Band gap
- chromium niobate: 2.39 eV
- chromium antimony triselenide (CrSbSe3): 0.7 eV
- chromium orthovanadate (CrVO4): 2.6 eV
- lead(II) chromate: 2.3 eV
- ZnCr2Se4: 1.28 eV
- dichromium nitride (Cr2N): 0 eV
- Cr3B2: 0 eV
- chromium monoantimonide: 0 eV
- Co2CrAl: 0 eV
- CrPS4 (C2): 2.0 eV